Dinickel silicide is metallic, so its bandgap is 0 eV. Take the bandgap of Mg3Al2Si3O12 to be about 8.7 eV. The bandgap of palladium monosilicide is 0 eV, as it is metallic. Magnesium silicon arsenide (MgSiAs2) is a semiconductor whose bandgap is 1.83 eV. Iron monosilicide (FeSi) is a narrow-gap material. Its bandgap is 0.06 eV. For Ir4Si10Y5, the bandgap is zero.